Lutetia (Lu2O3) is known to have a gap of 5.5 eV.

The gap of Ir4Lu5Si10 is 0 eV, as it is metallic.

LuPd3 is metallic, so its gap is 0 eV.

The accepted value for the gap of Lu3NbO7 is approximately 3.8 eV.

LiLu(MoO4)2 exhibits a gap of approximately 3.58 eV.

LuAu has no gap: it is a metal.